{"formula": "NaCl (Fm-3m): Approximate NaCl mole fraction (the consolute composition, K fraction x about 0.36) near which the thermal expansion coefficient of single-phase Na1-xKxCl passes through a maximum that exceeds the values of both NaCl and KCl; four intermediate compositions were measured", "source": "measured", "value [mole fraction NaCl]": 0.64}